Some typical values of the energy gap are 1.18 eV for FeSi₄P₄, 5.88 eV for SrSi₂O₂N₂, 0 eV for pentavanadium trisilicide, 0 eV for cerium monosilicide (CeSi), 0 eV for NbSiAs, 0 eV for Re₃Si₅Y₂, 0 eV for LaRh₃Si₂, 4.35 eV for Sr₂SiS₄, 0 eV for ScPdSi and 3.71 eV for LiLaSiS₄.